$E_g$(OsSbS) = 1.2 eV. Cs(SbS2)2 has a 2.05 eV band gap. The band gap of PbBi0.4Sb1.6Te4 is around 0.16 eV. CrSbS3 has a 0.9 eV band gap.